The band gap is 2.5 eV for cobalt chromite, 0 eV for Co2Nb, 0 eV for LaCo2P2, 0 eV for cobalt, 0.23 eV for cobalt triantimonide and 0 eV for dicobalt silicide (Co2Si).